Table 3. Band gap of some solids
Material	$E_g$ (eV)
BeTe	2.8
CeBe13	0
BeSe	4.2
Zn0.59Be0.41Se	3.64